Another example is SnBr2, with a band gap of 3.4 eV.

Sn7Ru3 has a band gap of 0 eV. It is a metal.

The conduction band of Tl0.8In0.8Sn0.2Se2 lies 1.79 eV above its valence band.

How wide is the band gap in Cu2NiSnSe4? It's about 1.1 eV.

Eg(PbSnS3) = 1.05 eV.

Cu2MgSn3S8 exhibits a band gap of about 1.65 eV.